Table 3. Band gap of some solids
Material	$E_g$ (eV)
ZnP₂ (P41212)	2.21
CsZnErSe₃	2.63
RbZn₂BO₃Cl₂	6.26
Zn₃Pb₃TeP₂O₁₄	4.9
Ca₂ZnN₂	1.6
ZnSe	2.7